| Material | Eg (eV) |
|---|---|
| NiSi | 0 |
| LaNi₂ | 0 |
| Li0.016Ni0.984O | 3.85 |
| Li0.062Ni0.938O | 3.89 |
| Ni₂SnU₂ | 0 |
| CaNi₂As₂ | 0 |